Table 2. Band gap of some solids
Material	E_g (eV)
magnesium cobalt hydride (Mg2CoH5)	2.0
BaTeH2(OF2)2	5.9
C20H6F12N2S2	2.91
Cu(OH)Cl	2.4